Table 7. Band-gap energy of some solids
Material	$E_g$ (eV)
Ba2TbBiO6	0.92
barium metal (Ba)	0
BaSiN2	4.1
BaGe3	0
BaAlGe	0
Ba1.8H2.6I	3.1
Ba0.6Sr0.4TiO3	3.1
BaFMgBi	0.9
BaPd2As2	0
NaBa4Ge3S10Cl	3.49